Bandgap
- U3F12(H2O): 3.8 eV
- Y0.667Cu3Ti4O12: 1.8 eV
- zinc rhodate (ZnRh2O4): 2.2 eV
- dicalcium cuprate: 1.7 eV
- strontium oxide (SrO): 5.8 eV
- LaOCuS: 3.1 eV
- PbHg3Ti4O12: 2.12 eV
- yttrium iridate (Y2Ir2O7): 0.4 eV
- tellurium trioxide (TeO3): 3.25 eV
- Ba2ZrTiO6: 3.3 eV